CsPbPSe4 is a semiconductor with a gap of around 2.08 eV. Eg(Pb3P2S8) = 2.4 eV. Ag7PbP3S12's gap is about 2.09 eV. EuNi2P2 is metallic, so its gap is 0 eV. ZnSnP2 (chalcopyrite) is characterized by a gap of approximately 1.66 eV. In(PO3)3 has a wider gap (5.6 eV) than NaSnP (0.95 eV). With a gap of 2.7 eV, Cd3PCl3 is a semiconductor. SiP's gap is 1.71 eV. The valence and conduction bands of TlDyP2Se6 are separated by about 2.03 eV.